The conduction band of MnSiN2 lies 3.5 eV above its valence band. The conduction band of MgZn3Te4 lies about 2.4 eV above its valence band. Consider Mg2CoH5, which has a band gap of approximately 2.0 eV. How wide is the band gap in SrMg3SiN4? It's 3.9 eV. Mg3N2 is a semiconductor whose band gap is around 2.8 eV. MgTi2O5 exhibits a band gap of 3.6 eV. AgMg3 is a metal, with no band gap. The conduction band of Cs2MgSn3Se8 lies 1.92 eV above its valence band. It takes about 9.5 eV to lift an electron across the band gap of BaMgF4. Take the band gap of LaMg0.6667Ta0.3333O3 to be around 4.6 eV.